Some typical values of the bandgap are 3.5 eV for KBa₂Ta₃O₁₀, 2.46 eV for K₂Ce(PO₄)₂, 2.5 eV for KTaN₂, 2.68 eV for KCeSiS₄, 2.16 eV for K₂Sn₂S₈, 1.83 eV for potassium palladium(II) chloride (K₂PdCl₄), 1.72 eV for KEuSiS₄, 5.93 eV for KZn₂BO₃Br₂, 2.21 eV for K₃Ta₂S₁₁ and 3.1 eV for potassium metavanadate (KVO₃).